Table 2. Bandgap of some solids
Material	$E_g$ (eV)
Li2SnS3	2.38
BaSF	2.7